Cs3Sb1.48Bi0.52Cl9 is a semiconductor whose energy gap is about 2.83 eV.

ErNi0.96Sb exhibits an energy gap of 0.1 eV.